Another example is Bi₂Pd(SeO₃)₄, with a band gap of 2.06 eV.

The valence and conduction bands of CsZn0.25W1.75O6 are separated by around 3.5 eV.